Cadmium iron oxide (CdFe2O4) exhibits a gap of 2.3 eV. For triiron aluminide, the gap is zero. What is the gap of cesium sodium iron chloride (Cs2NaFeCl6)? It is approximately 2.07 eV. For triiron silicide, the gap is zero. Fe1.4Ga0.6O3 possesses a gap of 2.46 eV. Consider Fe0.17ZrSe2, which has a gap of around 0.43 eV. Take the gap of YbFO to be 2.1 eV. CeFeGe3 has no gap: it is a metal. How wide is the gap in ferric titanate? It's about 2.2 eV. How wide is the gap in iron diphosphide (FeP2)? It's 0.37 eV.